It takes about 0.1 eV to lift an electron across the bandgap of Ba4In8Sb16. The bandgap of Tb4GaSbS9 (2.44 eV) is narrower than that of Y2InSbO7 (2.62 eV). Consider Mg3Sb1.2Bi0.8, which has a bandgap of 0.24 eV.